| Crystal | E_g (eV) |
|---|---|
| ruthenium ditelluride | 0.25 |
| Ru₂Si₃ (orthorhombic) | 1.08 |
| RuS1.95 | 1.36 |
| YRuO₃ | 0.07 |
| Sr(RuO₃)₂ | 0.4 |
| ruthenium(IV) sulfide | 1.3 |